Another example is Hg3In2Te6, with a band gap of 0.72 eV.

Cs2Te is characterized by a band gap of 3.3 eV.

Cd0.877Zn0.123Te is a semiconductor. Its band gap is around 1.58 eV.

CuTe2Br possesses a band gap of around 1.2 eV.

How wide is the band gap in Tl2SnTe5? It's about 0.25 eV.

The accepted value for the band gap of CuTeI is approximately 1.4 eV.